Lanthanum(III) molybdate (La2Mo3O12) is a wide-gap material. Its forbidden gap is around 3.6 eV.

Dy2Mo2O7 is known to have a forbidden gap of around 0.17 eV.